Table 3. Band-gap energy of some solids
Material	E_g (eV)
Zn4B6O12Se	4.42
Ba2Cd(BO2)6	4.59
LaPtBN	0
iron tetraboride (FeB4)	0
cesium triborate	7.42
B6Si	0.5
uranium diboride	0
BiB2O4F	4.43
niobium diboride	0
zirconium dodecaboride	0